Take the forbidden gap of CsPb2Cl0.93Br4.07 to be 3.88 eV. Consider BaZn(TeO₃)Cl₂, which has a forbidden gap of approximately 4.48 eV.